Laboratory data

composition & method & value [S neighbours per Cu atom] \\
\hline
Zn3(InS3)2 (P3m1, powder): Cu-S coordination number of Cu substituting for Zn in Zn3In2S6 with 0.7 wt% Cu (nominal), from a Cu K-edge EXAFS fit; it is below the 4 of a full tetrahedral site, which the authors attribute to a sulfur vacancy next to the Cu & experiment & 3.1 \\